Laboratory data

| compound | unit cell, experimental |
|---|---|
| V2CoO4 (Fd-3m, powder, 300 K) | a = 8.408 Å |
| RbAuF6 (R-3, powder) | a = 7.638 Å |
| CdH9C4N2Cl3O (P21/c, 293 K) | 12.58 Å³ per atom |
| SiO2 (P3221) | a = 4.98 Å, c = 5.46 Å, 13.03 Å³ per atom |
| RbNbO3 (P-1) | 17.27 Å³ per atom |
| C3H2 (C2/c, 125 K) | 9.49 Å³ per atom |
| K3CrO8 (I-42m, powder) | c = 7.631 Å |
| C13H8N3 (P-1, 299 K) | 11.52 Å³ per atom |
| Sn0.925Al0.075O2 (P42/mnm, nanostructure) | a = 4.731 Å, c = 3.179 Å |
| SrPdAs (P63/mmc, powder, 295 K) | a = 4.242 Å, c = 9.01 Å |
| BeTl2F4 (Pnma, 150 K) | a = 7.69 Å, b = 5.849 Å, c = 10.379 Å, 16.67 Å³ per atom |
| SnSe (Pnma, orthorhombic (GeS-type, Pnma), paper's setting) | c = 11.48 Å |
| YbFe2Ge2 (I4/mmm, powder) | a = 3.936 Å, c = 10.455 Å |
| C4H2ClN (C2/c, 120 K) | 12.25 Å³ per atom |
| SrSiPbO4 (P212121, 293 K) | a = 5.763 Å, b = 7.233 Å, c = 9.732 Å, 14.49 Å³ per atom |
| FeTe0.95Se0.05 (P4/nmm) | a = 3.824 Å |
| Ni2.95GeTe2 (P63/mmc) | a = 3.911 Å, c = 16.022 Å |
| NdTiNO2 (Pnma) | a = 5.55 Å, b = 7.799 Å, c = 5.524 Å |
| LaCo0.5Ni0.5O3 (R-3c, 295 K) | a = 5.46 Å, c = 13.14 Å |
| TaNi3 (Pmmn) | a = 4.25 Å, b = 5.114 Å, c = 4.542 Å, 12.34 Å³ per atom |
| Mg1.93H0.28Si0.98O4 (Fd-3m, doped, cubic spinel, 300 K) | a = 8.082 Å |
| Ti2Cu (I4/mmm) | a = 2.944 Å, c = 10.786 Å |
| LiFeH4C2ClO6 (Pca21, 173 K) | a = 11.449 Å, b = 11.435 Å, c = 10.144 Å, 11.07 Å³ per atom |
| LaB2Ir3 (P6/mmm) | a = 5.543 Å, c = 3.116 Å, 13.82 Å³ per atom |
| CaCoH12C6O12 (C2/c, 298 K) | 9.33 Å³ per atom |
| C10H8CdCl2N2 (Pban, 293 K) | a = 11.749 Å, b = 12.067 Å, c = 3.775 Å, 11.63 Å³ per atom |
| ZnSnP0.5As1.5 (I-42d) | a = 5.813 Å, c = 11.608 Å |
| Sr3BiN (Pm-3m, powder) | a = 5.207 Å |
| Rb2Te5 (C2/m) | a = 12.144 Å, b = 9.124 Å, c = 5.75 Å |
| Na5H7(Se2O9)2 (P-1) | c = 9.957 Å |
| CaHoMn2O6 (Pnma) | a = 5.459 Å, b = 7.454 Å, c = 5.306 Å |
| FeCuO2 (C2/m, powder, 4 K) | c = 5.982 Å |